Laboratory data

In the laboratory, As4S3 (Pnma) shows a unit cell of a = 11.21 Å, b = 9.9 Å, c = 6.58 Å, 26.08 Å³ per atom. According to lab measurements, GdAg (Pm-3m) has a unit cell of a = 3.64 Å, 24.11 Å³ per atom.